LiBa2InS4 is a wide-gap material with a band gap of approximately 3.05 eV. Copper indium telluride is a semiconductor whose band gap is 0.95 eV. E_g(Li2In2GeSe6) = 2.3 eV. Ga1.4In0.6O3 has a 3.98 eV band gap.